Ba2AlSbS5 has a 2.57 eV forbidden gap.

It takes approximately 0.4 eV to lift an electron across the forbidden gap of Ga0.6In0.4Sb.